Experimental results

composition, source, unit cell
SrLi2CrN3 (Pbca), measured, "a = 7.354 Å, b = 10.536 Å, c = 9.14 Å, 12.65 Å³ per atom"
K3Na4Si3BF22 (Imm2), measured, "a = 5.522 Å, b = 17.106 Å, c = 9.175 Å, 13.13 Å³ per atom"
"C7NClF4 (Pca21, 180 K)", measured, "a = 11.785 Å, b = 6.23 Å, c = 10.033 Å, 14.17 Å³ per atom"
"C10H8CdI2N2 (Cmmm, 120 K)", measured, "a = 11.808 Å, b = 13.097 Å, c = 4.142 Å, 13.93 Å³ per atom"
CuBr (F-43m), measured, "a = 5.82 Å, 24.64 Å³ per atom"
"BaTiO2.82H0.1 (Pm-3m, doped, perovskite)", measured, a = 4.005 Å
As2.16Se1.91S0.93 (P21/c), measured, a = 4.265 Å
"K3CoC6N6 (Pbcn, 296 K)", measured, "a = 10.351 Å, b = 8.361 Å, c = 13.355 Å, 18.06 Å³ per atom"
Rb3AuO (Pm-3m), measured, a = 5.501 Å
"Mg0.98Ni1.02SiO4 (Pnma, 295 K)", measured, c = 4.739 Å
LaPt2 (Fd-3m), measured, a = 7.78 Å
CeAgMg (P-62m), measured, "a = 7.825 Å, c = 4.328 Å"
"MnH13C6O8 (P21/m, 295 K)", measured, 10.11 Å³ per atom
"Rb2Ti2O5 (C2/m, monoclinic layered K2Ti2O5-type, 300 K)", measured, "a = 11.337 Å, b = 3.824 Å, c = 6.995 Å"
"Mg2SiO4 (Pnma, powder, 298 K)", measured, b = 5.982 Å
NbSn2 (Fddd), measured, "a = 5.626 Å, b = 9.874 Å, c = 19.116 Å, 22.12 Å³ per atom"
"V0.3Nb1.7SC (P63/mmc, 293 K)", measured, "a = 3.283 Å, c = 11.468 Å"
Al3V0.97Sc0.03 (I4/mmm), measured, "a = 3.781 Å, c = 8.34 Å"
"Fe0.82Mn0.18Pt (P4/mmm, 45 nm)", measured, c = 3.719 Å
"CH4O2N4 (P-1, 200 K)", measured, 9.51 Å³ per atom
"Ag3AsS3 (R3c, 35 K)", measured, "a = 10.767 Å, c = 8.713 Å, 20.83 Å³ per atom"
"CuH6C6Br2N4Cl2 (C2/c, 295 K)", measured, 14.90 Å³ per atom
SiC (R3m), measured, "a = 3.079 Å, c = 370.02 Å, 10.33 Å³ per atom"
"Ce2Fe2S2O3 (I4/mmm, powder)", measured, "a = 4.012 Å, c = 17.689 Å"